Si₂Al₄O₄N₄ is characterized by a forbidden gap of around 5.0 eV. Going from CeFe₂Al₁₀ to gadolinium aluminate, the forbidden gap rises from 0.06 eV to 7.08 eV. It takes 6.2 eV to lift an electron across the forbidden gap of aluminum nitride (AlN).